What is the bandgap of KBiO₃? It is approximately 2.04 eV. With a bandgap of 2.34 eV, KYbSiS₄ is a semiconductor. K₂Zn₃S₄ is characterized by a bandgap of approximately 3.7 eV. The bandgap of K₂Cu₂GeS₄ is around 2.3 eV.